| Compound | Eg (eV) |
|---|---|
| Cu2Sn0.5Si0.5S3 | 1.4 |
| CeRu₃Si₂ | 0 |